For BaHf0.331Zr0.669S3, E_g = 1.88 eV.

The band gap of BaGe₃ is 0 eV, as it is metallic.

Take the band gap of Rb₂Ba(MoO₄)₂ to be 4.4 eV.

Ba₂Ti₂Fe₂As₄O is a metal, with no band gap.

Ba₃Sc₂Cu₂Se₂O₅ has a 3.09 eV band gap.

It takes 1.43 eV to lift an electron across the band gap of Ba₄SiSb₂Se₁₁.

Ba₂SnS₅ and Ba₂CdTeO₆ have band gaps of 2.38 and 3.3 eV, respectively.

E_g(BaAu₂S₂) = 2.49 eV.

Ag₂BaGeS₄ is a semiconductor with a band gap of 2.12 eV.